Another example is BaZnBO3F, with a forbidden gap of 5.56 eV.

RuB2 is a metal (E_g = 0 eV).

Zr0.75Nb0.25B2 has no forbidden gap: it is a metal.

LiAlB14 is characterized by a forbidden gap of 1.82 eV.

RbZn2BO3Cl2 is an insulator. Its forbidden gap is about 6.26 eV.

For LaAl3Au, the forbidden gap is zero.

CaAuIn2 is a metallic conductor, and has no forbidden gap.

Mn2Au has a forbidden gap of 0 eV. It is a metal.

For AuGa2, the forbidden gap is zero.

For CeAuSb2, the forbidden gap is zero.